Consider PbTe0.45Se0.35S0.2, which has a band gap of approximately 0.34 eV.

The band gap is 1.5 eV in Pb5Sb8S17, against 0.27 eV in PbSe.

Going from KPbBiSe3 to La2PbSe4, the band gap rises from 0.58 eV to 1.26 eV.

Consider KPb2C2O6F, which has a band gap of 3.9 eV.